It takes 0.28 eV to lift an electron across the band gap of ErPdSb. $E_g$(K₃Sb (α)) = 1.1 eV.